Laboratory data

Experiment gives CdH14C6Br3N (P21/c, 295 K) a unit cell of 11.57 Å³ per atom.
Experiment gives BaFe2P4O14 (C2/c, 298 K) a unit cell of 12.44 Å³ per atom.
Experiment gives Gd0.5La0.5MnSi (P4/nmm) a unit cell of a = 4.11 Å, c = 7.275 Å.
Experiment gives CuRhO2 (R-3m, powder) a unit cell of a = 3.082 Å, c = 17.094 Å.
Experiments find that C24H2F10N2S2 (P21/c, 293 K) has a unit cell of b = 7.699 Å.
Experiment gives CsTe2O6 (R-3m, 110 K) a unit cell of a = 7.269 Å, c = 18.303 Å, 15.51 Å³ per atom.
Experiment gives Sr2FeCuSeO3 (P4/nmm, powder, 300 K) a unit cell of a = 3.938 Å, c = 15.971 Å.
Experiment gives CrF3 (R-3c, powder) a unit cell of a = 4.986 Å, c = 13.214 Å.
Experiment gives TeH2C6Br2N2 (P21/c, 173 K) a unit cell of 15.43 Å³ per atom.
Experiments find that ErCrO3 (Pnma, powder) has a unit cell of a = 5.503 Å, b = 7.504 Å, c = 5.214 Å.
Experiment gives Mn0.986Al1.014 (P4/mmm) a unit cell of a = 2.773 Å, c = 3.608 Å.
Experiments find that Gd0.75Y0.25AlO3 (Pnma) has a unit cell of a = 5.3 Å, b = 7.42 Å, c = 5.23 Å.
Experiment gives CH3N5O4 (P212121, 293 K) a unit cell of a = 5.058 Å, b = 9.646 Å, c = 10.769 Å, 10.11 Å³ per atom.
Experiment gives LiDyP4O12 (C2/c, 295 K) a unit cell of 12.28 Å³ per atom.
Experiment gives Hg3H18C4S2N2Cl6O2 (P-1, 193 K) a unit cell of 12.81 Å³ per atom.
Experiment gives LiScSi2O6 (C2/c, powder, 295 K) a unit cell of a = 9.805 Å, b = 8.949 Å, c = 5.358 Å.
Experiment gives Li2MnF6 (P-3m1) a unit cell of a = 8.42 Å, c = 4.59 Å, 10.44 Å³ per atom.
Experiments find that LaCuGe (P6/mmm) has a unit cell of a = 4.335 Å, c = 4.04 Å.
Experiments find that SiH17S3N5 (P-1, 123 K) has a unit cell of 10.36 Å³ per atom.
Experiments find that CeAl20V2 (Fd-3m, 298 K) has a unit cell of a = 14.558 Å, 16.77 Å³ per atom.
Experiment gives Cs2I4O11 (P21/c, 293 K) a unit cell of 19.29 Å³ per atom.
Experiment gives RhSi (P21/c, powder) a unit cell of a = 4.589 Å, b = 4.573 Å, c = 5.524 Å.
Experiments find that SiC (P63mc, 4H) has a unit cell of a = 3.079 Å, c = 10.081 Å.
Experiments find that Ta (Pm-3n, powder, A15 (beta-W type), 85 K) has a unit cell of a = 5.281 Å.
Experiment gives UPt (P21) a unit cell of 21.64 Å³ per atom.
Experiments find that Al2SiO5 (P-1) has a unit cell of 9.17 Å³ per atom.
Experiment gives In10Pb6S21 (C2/m) a unit cell of 22.53 Å³ per atom.
Experiment gives Si0.37Ge0.63 (P63/mmc) a unit cell of a = 3.921 Å, c = 6.479 Å.
Experiment gives CuH9C4SCl (P21/c, 184 K) a unit cell of 9.77 Å³ per atom.
Experiments find that YTiO3 (Pnma, 293 K) has a unit cell of b = 7.611 Å.
Experiments find that CdCuH8Cl4O4 (P-1, 299 K) has a unit cell of 12.84 Å³ per atom.
Experiments find that Ni (Fm-3m, polycrystal) has a unit cell of a = 3.526 Å.